Reported measurements

| formula | resistivity [μΩ cm], experimental |
|---|---|
| FeGe2 (I4/mcm, in the basal plane, 295 K) | 80 |
| Sn4As3 (R-3m, in the basal plane, 300 K) | 34 |